K3Li2Nb5O15
Energy gap: 3.2 eV

Ba2Cd(BO2)6
Energy gap: 4.59 eV

LaOMnAs
Energy gap: 1.07 eV

CsTe2O6
Energy gap: 1.36 eV

AgNb0.35Ta0.65O3
Energy gap: 3.0 eV

NiO
Energy gap: 3.85 eV

In(OH)3
Energy gap: 5.15 eV

SrTiO3
Energy gap: 3.2 eV

ThSO
Energy gap: 2.22 eV

Sr2MoO4
Energy gap: 0 eV